## C10H12Br2CuN4O2 (P-1, 123 K)
Experimental results
unit cell: a = 3.926 Å, b = 7.471 Å, c = 11.568 Å